Measured properties

compound, source, value [muB/Mn]
"Mn3GaN (Pm-3m, film, 35 nm, 300 K): Remanent net magnetization per Mn (approximate), measured along [001] at 300 K, of the canted triangular antiferromagnet in a (001) film with about 0.3% biaxial strain (c/a = 0.9962, in-plane axes longer than the film normal)", experimental, 0.004